Some typical values of the band gap are 2.12 eV for CsZnAgS2, 1.7 eV for AgBi(PS3)2, 2.8 eV for silver gallium germanium sulfide, 3.31 eV for silver(I) sulfite, 2.43 eV for silver tetrathiophosphate and 1.2 eV for argentous oxide.